As measured, CoPt3 (Pm-3m) is found to have a Curie temperature of 288 K.

Co2MnAl (Fm-3m) was studied experimentally, and its Curie temperature equals 726 K.